For SmTaO4, $E_g$ = 3.68 eV.

Take the bandgap of YTaO4 to be 5.1 eV.

TaIrGe is a semiconductor with a bandgap of about 1.64 eV.

Another example is K4Ce2Ta10O30, with a bandgap of 2.3 eV.

What is the bandgap of PtTa? It has none, as it is a metal.

For Y2Ta2O5N2, $E_g$ = 2.2 eV.

What is the bandgap of Ta? It has none, as it is a metal.

$E_g$(TlTaS3) = 0.78 eV.

TaFe2 is metallic, so its bandgap is 0 eV.

The conduction band of BaTaO2N lies around 1.8 eV above its valence band.